The accepted value for the band gap of Ag2HgSnS4 is around 1.38 eV. Take the band gap of Li0.6Ag0.4GaS2 to be about 3.4 eV. The accepted value for the band gap of Ag2BaSiSe4 is around 1.83 eV. It takes 0.76 eV to lift an electron across the band gap of Ag6Ge10P12. AgBi3S5 possesses a band gap of 0.6 eV. For Ag2In2GeSe6, the band gap is 1.55 eV.